The conduction band of lead thiohypodiphosphate (Pb2P2S6) lies approximately 2.57 eV above its valence band.

Lead dichloride (PbCl2) has an energy gap of 4.88 eV.

The energy gap of elemental lead (Pb) is 0 eV, as it is metallic.

For lead hafnium oxide (PbHfO3), the energy gap is approximately 3.4 eV.

V3Pb is a metal (E_g = 0 eV).

Lead(II) telluride is known to have an energy gap of 0.31 eV.